Ce₂Ge₅Rh₃
Bandgap: 0 eV

RhMo
Bandgap: 0 eV